Reported measurements

GeO2 (P42/mnm): Solubility limit of SiO2 in rutile-type GeO2 (argutite) at 1200 °C and 9 GPa, where it is greatest on that isotherm: the Ge-rich edge of the Ge1-xSixO2 miscibility gap (x = 0.252). The solubility rises with pressure up to 9 GPa and falls above it. A phase-equilibrium limit, not a mixing enthalpy by measurement -> value 25.2 mol% SiO2